Table 6. Band-gap energy of some solids
Material	E_g (eV)
HfS₂	1.96
HfS0.4Se1.6	1.35
NdHfO₂N	3.4
Ba2Hf0.96Zr1.04S6	1.92
Nd₂Hf₂O₇	5.0
HfS1.81Te0.19	0.88